Band-gap energy
- Cs2SnP2Se6: 2.06 eV
- Mn3P: 0 eV
- InAs0.76P0.24: 0.61 eV
- SiP2: 2.0 eV
- NiPS3: 1.6 eV
- CeOs4P12: 0.3 eV
- CuBi(PSe3)2: 1.2 eV
- Rb2CdP2Se6: 2.58 eV
- NH4H2PO4: 6.8 eV
- KAgPSe3: 2.39 eV